The band gap of La₄FeSb₂S₁₀ is 1.0 eV.

Tl₃NbS₄ has a 2.58 eV band gap.

For PdPS, the band gap is approximately 1.4 eV.

It takes 1.35 eV to lift an electron across the band gap of HfS0.51Se1.49.

For Cu₂BaGeS₄, the band gap is 2.49 eV.

KSb₅S₈'s band gap is around 1.82 eV.